Values from experiment

Li2Ga (Cmcm, by direct reaction calorimetry) | measured | formation enthalpy -73.8 kJ/mol
GaHO2 (Pnma, powder) | measured | formation enthalpy -705.1 kJ/mol
UTeO5 (Pbcm, 298.15 K) | measured | formation enthalpy -1605 kJ/mol
BeAl2O4 (Pnma, 298 K) | measured | formation enthalpy -2301 kJ/mol
HoClO (P4/nmm, powder, 298 K) | measured | formation enthalpy -995.4 kJ/mol
NbMn2 (P63/mmc, at 298 K, by drop calorimetry) | measured | formation enthalpy -45.2 kJ/mol
MoTe2 (P21/m, powder, 298.15 K) | measured | formation enthalpy -84 kJ/mol
UN1.606 (Ia-3, 298.15 K) | measured | formation enthalpy -382 kJ/mol